composition, source, unit cell
SnPbS3 (Pnma), measured, "a = 8.738 Å, b = 3.792 Å, c = 14.052 Å"
Y0.64La0.36 (P63/mmc), measured, "a = 3.686 Å, c = 5.819 Å"
Nb6.63Ni6.37 (R-3m), measured, "a = 4.9 Å, c = 26.65 Å"
"Hf6FeBi2 (P-62m, polycrystal)", measured, "a = 7.781 Å, c = 3.647 Å"
"H8C2INO (P-1, 150 K)", measured, 10.55 Å³ per atom
Ca0.9Fe0.1O (Fm-3m), measured, a = 4.776 Å
SmC6N9 (Cmcm), measured, "a = 7.813 Å, b = 11.386 Å, c = 10.12 Å, 14.07 Å³ per atom"
UIr3 (Pm-3m), measured, "a = 4.037 Å, 16.45 Å³ per atom"
"Cs2MnNiF6 (R-3m, 12-layer polytype)", measured, "a = 6.209 Å, c = 29.99 Å"
HoZn (Pm-3m), measured, "a = 3.548 Å, 22.33 Å³ per atom"
Ca2CdAs2 (Cmc21), measured, "a = 4.316 Å, b = 16.506 Å, c = 7.142 Å"
"HoI3 (R-3, powder)", measured, c = 20.817 Å